KV3O8 is characterized by a band gap of approximately 1.91 eV.

KHg2 has no band gap: it is a metal.